Experiment gives ZrH2 (I4/mmm, 298.15 K) a standard entropy of 35.01 J/(mol K).

Experiment gives K2NpO4 (I4/mmm, 298.15 K) a standard entropy of 209 J/(mol K).

Experiment gives AlO(OH) (Pnma, 298.15 K) a standard entropy of 35.3 J/(mol K).

Experiment gives GaSb (F-43m, 298.15 K) a standard entropy of 76.1 J/(mol K).

Experiment gives BeO (P63mc, 298.15 K) a standard entropy of 14 J/(mol K).

Experiments find that Pr2O3 (P-3m1, 298.15 K) has a standard entropy of 152.7 J/(mol K).